KSnAs
Band gap: 0.65 eV

KHgSb
Band gap: 0.2 eV

K
Band gap: 0 eV

KHfCuSe3
Band gap: 1.3 eV

KSc(SeO3)2
Band gap: 5.4 eV

K2TeI6
Band gap: 1.38 eV